Experimental results

formula	value (lab-measured) [1e-6 eV/bar]
CdS (P63mc): Pressure coefficient dEg/dP of the band gap of wurtzite CdS up to 12.7 kbar, from the activation energy of intrinsic conduction at high temperature; positive means the gap widens under compression	4